Experimental results

Researchers measured LaCu3Ru4O12 (Im-3, a Pauli paramagnet) and found that its magnetic order is none.
Researchers measured CrGeTe3 (R-3, trigonal R-3 layered) and found that its magnetic order is ferromagnetic.